Take the band gap of Ce6Si4S17 to be 2.56 eV.

NbS2Cl2 has a wider band gap (1.89 eV) than LaYbS3 (1.6 eV).

Ti2S is a metallic conductor, and has no band gap.

Na8Pb2(Ge2S6)2 is a semiconductor whose band gap is 2.43 eV.

Another example is Cu2GeS2.4Se0.6, with a band gap of 1.57 eV.

LaS0.108Se0.892F is known to have a band gap of approximately 2.23 eV.

K3GeS3(OH)(H2O) has a band gap of 3.7 eV.

The accepted value for the band gap of RuS1.90 is 1.25 eV.

Another example is BaZnSnS4, with a band gap of 3.25 eV.